Values from experiment

composition & method & unit cell \\
\hline
TaCu3S4 (P-43m, powder) & experiment & a = 5.504 Å \\
AgBiSe0.8S0.6Te0.6 (Fm-3m, 295 K) & experiment & a = 5.883 Å \\
LaOs4P12 (Im-3) & experiment & a = 8.082 Å \\
Er2CoGa8 (P4/mmm) & experiment & a = 4.21 Å \\
Yb2AlB6 (Pbam) & experiment & a = 9.127 Å, b = 11.46 Å, c = 3.584 Å, 10.41 Å³ per atom \\
C21H12N8O (P-1, 200 K) & experiment & 10.69 Å³ per atom \\
C6H4N4S (Pbcn, 123 K) & experiment & a = 3.923 Å, b = 13.821 Å, c = 12.646 Å, 11.43 Å³ per atom \\
Sr3Ti1.7Fe0.3O7 (I4/mmm) & experiment & a = 3.897 Å, c = 20.323 Å \\
ThGe (Fm-3m) & experiment & a = 6.053 Å, 27.72 Å³ per atom \\
TlHg3 (Pm-3m) & experiment & a = 4.624 Å, 24.72 Å³ per atom \\
KTl2MoF6 (Fm-3m) & experiment & a = 8.977 Å, 18.09 Å³ per atom \\
FeH4C6N6 (P21/c) & experiment & 13.69 Å³ per atom \\